Values from experiment

RbCl (Fm-3m) was studied experimentally, and its Eu2+ Stokes shift equals 0.21 eV.